composition, source, unit cell
"Cd2H16C4O15S (C2/c, 295 K)", measured, 10.06 Å³ per atom
"C20H16Br2HgN6 (C2/c, 293 K)", measured, 10.87 Å³ per atom
Zr3.248Sn0.752 (Pm-3n), measured, a = 5.625 Å
"C9H7ClN2S2 (P21, 298 K)", measured, 12.81 Å³ per atom
LiErS2 (R-3m), measured, "a = 3.881 Å, c = 18.65 Å"
ErSi2Os2 (I4/mmm), measured, "a = 4.116 Å, c = 9.627 Å, 16.31 Å³ per atom"
"LiCu2O2 (Pnma, orthorhombic, Pnma setting)", measured, c = 12.42 Å
YbCl3 (C2/m), measured, "a = 6.74 Å, b = 11.66 Å, c = 6.38 Å"
"MnCN10H6 (P21/c, 260 K)", measured, 11.23 Å³ per atom
"LaRhIn2 (Cmcm, polycrystal)", measured, b = 10.257 Å
ScCd3 (P63/mmc), measured, "a = 6.33 Å, c = 4.853 Å, 21.05 Å³ per atom"
"C7H5NO5 (P-1, 120 K)", measured, "a = 5.123 Å, b = 8.776 Å, c = 9.268 Å"